Measured properties

When GeO2 (P3121) is measured, the bulk modulus is 39.2 GPa.
When GaAs (F-43m) is measured, the bulk modulus is 74.8 GPa.
Researchers measured Fe0.93O (Fm-3m, 300 K) and found that its bulk modulus is 146 GPa.
Researchers measured FeF3 (R-3c, powder) and found that its bulk modulus is 12 GPa.
When Dy2O3 (Ia-3, polycrystal) is measured, the bulk modulus is 150.6 GPa.
When Al0.8Co6.32W0.88 (Pm-3m, 5 K) is measured, the bulk modulus is 205 GPa.
Researchers measured CrN (Pnma, powder, 295 K) and found that its bulk modulus is 262 GPa.
Researchers measured SiO2 (P41212) and found that its bulk modulus is 16.4 GPa.
Researchers measured MgCr2O4 (Fd-3m, spinel) and found that its bulk modulus is 189 GPa.
Researchers measured Ni3.04Al0.88Ta0.08 (Pm-3m, 5 K) and found that its bulk modulus is 182 GPa.
Researchers measured Mg0.9Fe0.1O (Fm-3m, rock salt (B1), high spin) and found that its bulk modulus is 161.4 GPa.
Researchers measured CaCr2O4 (Pnma, 295 K) and found that its bulk modulus is 183 GPa.
Researchers measured MgO (Fm-3m, rock salt, 300 K) and found that its bulk modulus is 162.8 GPa.
Researchers measured CuCr2Se4 (Fd-3m, powder, 300 K) and found that its bulk modulus is 82 GPa.
Researchers measured Ir (Fm-3m) and found that its bulk modulus is 355 GPa.
When Sn3N4 (Fd-3m, powder, cubic spinel) is measured, the bulk modulus is 191.8 GPa.
Researchers measured YTe (Fm-3m, powder) and found that its bulk modulus is 67 GPa.
Researchers measured Ti(CoO2)2 (Fd-3m) and found that its bulk modulus is 175 GPa.
When SiO2 (P42/mnm, rutile type) is measured, the bulk modulus is 313 GPa.
When SrGeO3 (Pm-3m, powder) is measured, the bulk modulus is 203 GPa.
Researchers measured NpAs (Fm-3m, 295 K) and found that its bulk modulus is 75.3 GPa.
When Cu (Fm-3m) is measured, the bulk modulus is 135.3 GPa.
When NaCrSi2O6 (C2/c) is measured, the bulk modulus is 127.5 GPa.
When Fe3Al2(SiO4)3 (Ia-3d) is measured, the bulk modulus is 174.6 GPa.
Researchers measured Zr(WO4)2 (P213, 0 K) and found that its bulk modulus is 104.3 GPa.
Researchers measured SnO2 (P42/mnm, polycrystal) and found that its bulk modulus is 203 GPa.
Researchers measured NaAl0.74Fe0.26Si2O6 (C2/c) and found that its bulk modulus is 130.4 GPa.
Researchers measured Fe2SiO4 (Fd-3m) and found that its bulk modulus is 204.5 GPa.
Researchers measured Sr(NO3)2 (Pa-3, at 293 K) and found that its bulk modulus is 33.7 GPa.
Researchers measured MgCr2O4 (Fd-3m, powder) and found that its bulk modulus is 198.2 GPa.
When HfGeO4 (I41/a, powder) is measured, the bulk modulus is 242 GPa.
When EuNi2P2 (I4/mmm, powder) is measured, the bulk modulus is 147.9 GPa.